Experimental results

## Zn1.69Cu1.28As2O8 (P-1)
Experimental results
unit cell: a = 5.07 Å, b = 6.67 Å, c = 5.27 Å